The gap of Ho₃GaS₆ is approximately 3.03 eV.

Ba₂BiInS₅ (Eg = 1.55 eV) is a semiconductor.

Ni₃Bi₂S₂ is metallic, so its gap is 0 eV.

Sr₂ZnSn₂OS₆ is known to have a gap of 3.52 eV.

KBiS₂ (alloy) possesses a gap of approximately 1.23 eV.

It takes approximately 1.89 eV to lift an electron across the gap of bismuth sulfide chloride.

Tungsten disulfide (WS₂) has a gap of 1.35 eV.

Boron monosulfide has a 3.1 eV gap.

Li₂EuGeS₄ has a wider gap (2.54 eV) than ThSO (2.22 eV).